compound, source, unit cell
Re3B (Cmcm), experimental, "a = 2.89 Å, b = 9.31 Å, c = 7.26 Å, 12.2 Å³ per atom"
MnCoSn (P63/mmc), experimental, "a = 4.26 Å, c = 5.36 Å"
Pb0.7Sn0.3Se (Fm-3m), experimental, a = 6.09 Å
Na5Al3F14 (P4/mnc), experimental, "a = 7.01 Å, c = 10.4 Å, 11.6 Å³ per atom"
"Tb2Fe2Si2C (C2/m, powder, 295 K)", experimental, "a = 10.63 Å, b = 3.94 Å, c = 6.77 Å"
Eu3Ga2 (C2/c), experimental, 30.2 Å³ per atom
"ThSiO4 (P21/c, 100 K)", experimental, 12.3 Å³ per atom
"UH4C4O7 (P21/c, 150 K)", experimental, 12.1 Å³ per atom
V2O3 (R-3c), experimental, "a = 4.94 Å, c = 13.99 Å, 9.9 Å³ per atom"
"Mn2FeTaO6 (R3c, 298 K)", experimental, "a = 5.27 Å, c = 13.89 Å"
Ce4In21Pd10 (C2/m), experimental, 21.1 Å³ per atom
"NaReF6 (Fm-3m, powder)", experimental, a = 8.18 Å
"Nd4GaSbS9 (Aea2, 293 K)", experimental, "a = 13.76 Å, b = 14.11 Å, c = 14.3 Å, 23.1 Å³ per atom"
EuZn2Sb2 (P-3m1), experimental, c = 7.6 Å
"CeAsO4 (P21/c, 293 K)", experimental, 13.6 Å³ per atom
BaLiBS3 (P21/c), experimental, 21.4 Å³ per atom
"Mo3.5Re1.5Si3 (I4/mcm, tetragonal D8m (W5Si3 type), 300 K)", experimental, "a = 9.57 Å, c = 4.91 Å"
EuGePd (P21/c), experimental, 22.2 Å³ per atom
"H9C5N3 (P212121, 120 K)", experimental, "a = 5.89 Å, b = 8.48 Å, c = 11.51 Å, 8.5 Å³ per atom"
"Pr6S4N3Cl (Pnma, 293 K)", experimental, "a = 11.4 Å, b = 4.02 Å, c = 27 Å, 22.1 Å³ per atom"
"K2Mg2C6S6N6O3 (P63cm, 293 K)", experimental, "a = 8.85 Å, c = 17.33 Å, 23.5 Å³ per atom"
Sr3Ti1.8Fe0.2O7 (I4/mmm), experimental, "a = 3.9 Å, c = 20.31 Å"
NiTe (P63/mmc), experimental, "a = 3.98 Å, c = 5.38 Å, 18.5 Å³ per atom"
"CuSbS2 (Pnma, powder, orthorhombic chalcostibite)", experimental, "a = 6.02 Å, b = 3.8 Å, c = 14.5 Å"
"C9H9N3O2 (P-1, 298 K)", experimental, 9.3 Å³ per atom
"H2C2N (P21/c, 310 K)", experimental, 10.6 Å³ per atom
"LiMnCrF6 (P321, powder)", experimental, c = 4.73 Å
"C3H6N8O6 (P-1, 298 K)", experimental, "a = 6.4 Å, b = 7.64 Å, c = 10.11 Å"
ThRh3 (Pm-3m), experimental, a = 4.15 Å
LaRu2 (Fd-3m), experimental, "a = 7.76 Å, 19.5 Å³ per atom"
"La2Mn2Se2O3 (I4/mmm, powder, 295 K)", experimental, a = 4.14 Å
"SrPbO3 (Pnma, powder, 298 K)", experimental, c = 5.86 Å